Some typical values of the band gap are 2.23 eV for GeSnS3, 0 eV for NbSn2, 0 eV for Sn3Sb2, 0 eV for RhSn2, 1.86 eV for TlGaSn2Se6, 2.01 eV for K2HgSnSe4, 0.88 eV for copper manganese tin selenide (Cu2MnSnSe4), 3.1 eV for SrY2S4, 6.1 eV for strontium hafnium oxide (SrHfO3) and 1.17 eV for Ba0.42Sr0.58Si2.